Lanthanum(III) molybdate's forbidden gap is 3.6 eV. MnSb2S4 is a semiconductor. Its forbidden gap is around 1.0 eV.